As measured, BiSeI (Pnma, film) is found to have a unit cell of a = 8.64 Å, b = 4.19 Å, c = 10.49 Å.
As measured, H16PbC4I4N2O2 (P21/c, 293 K) is found to have a unit cell of 14.02 Å³ per atom.